Li₂CdSiS₄
Energy gap: 3.76 eV

lanthanum sulfide
Energy gap: 2.8 eV

RuS1.92
Energy gap: 1.29 eV

Sn₂SbS₂I₃
Energy gap: 1.5 eV

ytterbium(III) sulfide
Energy gap: 2.38 eV

PbSb₂S₄
Energy gap: 1.13 eV